Some typical values of the forbidden gap are 1.15 eV for Ba0.35Sr0.65Si2, 1.28 eV for Ba3Zr2S7, 2.24 eV for Ba2GdInSe5 and 0.41 eV for BaMn2Sb2.